Values from experiment

formula & method & Ce3+ Stokes shift [eV] \\
\hline
YI3 (R-3) & experiment & 0.6 \\
Ca3Sc2Si3O12 (Ia-3d) & experiment & 0.34 \\
GdAlO3 (Pnma) & experiment & 0.37 \\